Measured properties

Experiment gives ZnAu (Pm-3m) a bulk modulus of 122 GPa.
Experiment gives Ga2O3 (C2/m) a bulk modulus of 182.6 GPa.
Experiment gives Dy2SrAl2O7 (I4/mmm, polycrystal) a bulk modulus of 188 GPa.
Experiment gives NdN (Fm-3m, powder) a bulk modulus of 146 GPa.
Experiments find that BaCrO4 (Pnma, powder) has a bulk modulus of 53.3 GPa.
Experiment gives CaMn7O12 (R-3, rhombohedral quadruple perovskite, 300 K) a bulk modulus of 190 GPa.
Experiments find that Fe3N (P6322, powder) has a bulk modulus of 154 GPa.
Experiments find that AlSi2HO6 (P-1, 295 K) has a bulk modulus of 47 GPa.
Experiment gives V (Im-3m, polycrystal) a bulk modulus of 163 GPa.
Experiments find that KNaNb2O6 (Amm2) has a bulk modulus of 127.7 GPa.
Experiment gives Al2SiO5 (Pnma) a bulk modulus of 164 GPa.
Experiment gives CuBr (F-43m, powder) a bulk modulus of 36.6 GPa.
Experiment gives Na24Si136 (Fd-3m, powder, clathrate-II, 300 K) a bulk modulus of 82 GPa.
Experiment gives H2 (P63/mmc, 13.2 K) a bulk modulus of 0.173 GPa.
Experiment gives BaO (Fm-3m) a bulk modulus of 75.4 GPa.
Experiments find that SmS (Fm-3m) has a bulk modulus of 47.6 GPa.